Bandgap
- U6Ni: 0 eV
- NiB: 0 eV
- Li0.016Ni0.984O: 3.85 eV
- Ba2NiWO6: 3.2 eV